Band gap
- praseodymium orthovanadate: 3.06 eV
- praseodymium ruthenate: 0.25 eV
- PrNi₂B₂C: 0 eV
- CsZnPrTe₃: 2.12 eV
- praseodymium scandium oxide (PrScO₃): 4.74 eV
- PrRu₄Sb₁₂: 0 eV
- PrCu₂Si₂: 0 eV
- Pr₂TeO₂: 2.6 eV
- Pr₃IrO₇: 0.5 eV
- Pr₂TeO₆: 3.7 eV